Gap
- KEuSiS4: 1.72 eV
- Lu2EuSe4: 1.7 eV
- EuIr4In2Ge4: 0.26 eV
- EuTe: 2.0 eV
- Eu2CuO4: 1.7 eV
- Eu: 0 eV